## GaP (F-43m, nanostructure): Hexagonal lattice constant c (two bilayers) of GaP in the wurtzite structure instead of zinc blende (the value itself, +/- 0.015; the zinc-blende part of the same wires has cubic a = 5.448 A)
Experimental results
value: 6.34 A

## TaSe2 (R3m, powder, 3 K): Lattice constant c of trigonal-prismatic 2H TaSe2 at 3 K; the value itself for two layers (6.326 A per layer), against 19.12068 A for three layers (6.374 A per layer) in 3R (R3m) at 3 K in the same study, so the layer spacing shrinks from 3R to 2H
Experimental results
value: 12.652 A

## B2Mo (R-3m, 295 K): Lattice constant c (hexagonal axes) of beta-MoB2 compressed to 60 GPa at room temperature
Experimental results
value: 20.2 A

## YTaO4 (P2/c, powder): Room-temperature lattice constant b (unique axis) of the fergusonite M phase of YTaO4 (C2/c type, given as I2 in the source); about double the b = 5.46047 A of the P2/c M' phase
Experimental results
value: 10.931 A

## RuSe2 (Pa-3, nanostructure): Stacking-axis lattice constant c (one layer per cell) of metastable octahedral (1T) RuSe2, in nanosheets holding both 2H and 1T phases; the stable form is cubic pyrite with a = 5.92 Å
Experimental results
value: 6.29 A

## Ce (Fm-3m): Lattice constant b of monoclinic alpha''-Ce at 56 kbar, in the two-atom body-centred (I2/m) cell, not the later four-atom C2/m cell
Experimental results
value: 3.17 A

## C22H14 (P-1, powder): Lattice constant a (shortest axis) of pentacene at 0.88 GPa hydrostatic pressure, down from 6.256 A at ambient pressure
Experimental results
value: 6.189 A

## TiZnO3 (R-3, powder): Shorter of the two (Zn,Mg)-O bond lengths, averaged over Zn and Mg on the shared site, in ilmenite ZnTiO3 with 30% of the Zn replaced by Mg (absolute length; 2.053 A at 20% Mg)
Experimental results
value: 2.035 A

## ZrSi2 (Cmcm, film): Average Zr-Si bond length (ten nearest Si, ±0.01 Å) in a C49 film with 80% of the Zr replaced by Ti, (Ti0.8Zr0.2)Si2; shorter than the 2.80 Å measured in a pure ZrSi2 film in the same work
Experimental results
value: 2.74 A

## GaSb (F-43m): Ga-As nearest-neighbour bond length (±0.02 Å) in zinc-blende GaAsySb1-y alloys, one value for the Sb-rich (y up to 0.11) and As-rich (y from 0.9) sides; it stays far shorter than the Ga-Sb bond of 2.63 Å
Experimental results
value: 2.46 A

## RbAlF4 (P4/mbm, powder): Lattice constant c (layer spacing) of the untilted P4/mmm phase of RbAlF4, stable above 553 K
Experimental results
value: 6.3061 A

## SnO2 (P42/mnm, film): Mean Pt-O bond length of six-coordinate Pt on the Sn site in rutile SnO2, the same from 5 to 10 at% Pt (uncertainty 0.005 A; Sn-O is 2.045 A)
Experimental results
value: 2.005 A